| Material | Bandgap (eV) |
|---|---|
| In3GaAs4 | 0.57 |
| Nb2InC | 0 |
| Pt3In2 | 0 |
| CuCd2InSe4 | 1.05 |